Laboratory data

Researchers measured NdCoPO (P4/nmm, powder, 295 K) and found that its unit cell is a = 3.907 Å, c = 8.177 Å.
Researchers measured CaO2 (Pna21, powder) and found that its unit cell is a = 7.103 Å, b = 3.594 Å, c = 5.926 Å.
When C8H6MnNO8 (C2/c, 293 K) is measured, the unit cell is 10.51 Å³ per atom.
When Ba2ErSbO6 (Fm-3m) is measured, the unit cell is a = 8.396 Å.
Researchers measured Hf2SnC (P63/mmc) and found that its unit cell is a = 3.32 Å, c = 14.388 Å.
When KMgH3 (Pm-3m, powder, 293 K) is measured, the unit cell is a = 4.028 Å.
When Nb2O5 (Pbam) is measured, the unit cell is a = 6.175 Å, b = 29.175 Å, c = 3.93 Å.
Researchers measured PdO (P42/mmc) and found that its unit cell is a = 3.02 Å, c = 5.31 Å, 12.11 Å³ per atom.
Researchers measured LiMn1.5Ni0.5O4 (Fd-3m, powder, disordered cubic spinel, 300 K) and found that its unit cell is a = 8.174 Å.
When PrInCu2 (Fm-3m) is measured, the unit cell is a = 6.771 Å.
Researchers measured Mg2SiO4 (Pnma) and found that its unit cell is a = 10.207 Å, b = 5.984 Å, c = 4.754 Å, 10.37 Å³ per atom.
When Ho5Pd2In4 (Pbam, polycrystal, 295 K) is measured, the unit cell is c = 3.611 Å.